The valence and conduction bands of Bi2Ti2O7 are separated by around 3.0 eV. Sr3Sc2Cu2Se2O5 is a semiconductor. Its band gap is approximately 2.9 eV.